The band gap of Bi₄Cl₃IO₄ is 2.24 eV. Another example is Rb₂CuCl₂Br₂, with a band gap of 1.88 eV. The conduction band of Ba1.724H2.447Cl lies around 3.1 eV above its valence band. The conduction band of common salt (NaCl) lies 8.7 eV above its valence band.